Ga0.938In0.062As0.059Sb0.941 has a 0.64 eV band gap.

Ar is an insulator whose band gap is about 14.2 eV.

Am has no band gap: it is a metal.

The band gap of Al2Cu is 0 eV, as it is metallic.

NaAl11O17 is an insulator whose band gap is about 6.0 eV.

The band gap of GdAl3(BO3)4 is 7.08 eV.

Al2Lu is a metal (E_g = 0 eV).

The band gap of Ta2Al is 0 eV, as it is metallic.

For PrV2Al20, the band gap is zero.

Al2Ru is a narrow-gap material. Its band gap is around 0.3 eV.